The band gap in C2H8CdI2N4S2 amounts to about 3.83 eV.

Cadmium tetraphosphide (CdP4)'s band gap is approximately 1.0 eV.

It takes 4.2 eV to lift an electron across the band gap of cadmium aluminum sulfide (CdAl2S4).

Take the band gap of Cd0.9Be0.1Te to be around 1.72 eV.

The band gap of Pb0.9Cd0.1I2 (2.4 eV) is narrower than that of CdYb2S4 (2.5 eV).